Lu0.5Dy0.5VO4 is a wide-gap material with a band gap of 3.64 eV. CuV2S4 has no band gap: it is a metal. How wide is the band gap in EuCu2SiS4? It's approximately 2.36 eV. Cu3Al2 has a band gap of 0 eV. It is a metal.